By experiment, one obtains for Fe3PO4O3 (R3m, by heat capacity and magnetisation, on a polycrystal) a Néel temperature of 163 K. Measurements on ErMn2O5 (Pbam, of the Mn moments, by neutron diffraction, on a single crystal, for Mn) yield a Néel temperature of 44 K. By experiment, one obtains for Fe2O3 (R-3c) a Néel temperature of 955 K. By experiment, one obtains for HoBi (Fm-3m, on a single crystal) a Néel temperature of 5.72 K. By experiment, one obtains for GdCo2Ge2 (I4/mmm, of the Gd moments, by magnetic x-ray scattering, on a single crystal, for Gd) a Néel temperature of 32.9 K. By experiment, one obtains for ErCoSn (Pnma, of the Er moments, on a polycrystal, for Er) a Néel temperature of 5 K. By experiment, one obtains for MnSn2 (I4/mcm, roughly, by magnetic and transport measurements) a Néel temperature of 320 K. By experiment, one obtains for MnSb2O6 (P-31m, give or take 0.5, by magnetic susceptibility and specific heat, on a powder) a Néel temperature of 8.5 K. Measurements on Na8Cu5O10 (Cm, by magnetic susceptibility, on a powder) yield a Néel temperature of 23 K. Measurements on Ho3Cu4Sn4 (Immm, by neutron diffraction, on a powder, on one Ho site, the other ordering at 3.3 K) yield a Néel temperature of 7.6 K. By experiment, one obtains for GdInAu (P-62m, roughly, by heat capacity, on a polycrystal) a Néel temperature of 13.5 K. Measurements on FeF3 (Fd-3m, roughly, by neutron scattering and Mössbauer spectroscopy) yield a Néel temperature of 20 K.